Eg(NaBrO3) = 4.85 eV.

Eg(DyOBr) = 5.41 eV.